The conduction band of HoVO₄ lies 3.79 eV above its valence band.

Ho(FeGe)₂ is a metal (E_g = 0 eV).

Another example is HgGaInS₄, with a bandgap of around 2.41 eV.

Hg₃Li has a bandgap of 0 eV. It is a metal.

PbHg₃Ti₄O₁₂ possesses a bandgap of about 2.12 eV.

KHg₂ is a metal (E_g = 0 eV).